Band gap
- Mg2SnS4: 2.05 eV
- BaSF: 2.7 eV
- KAgCdS2: 1.92 eV
- Li2NiSn3S8: 1.35 eV
- GeSnS3: 2.23 eV
- SrCdGeS4: 2.6 eV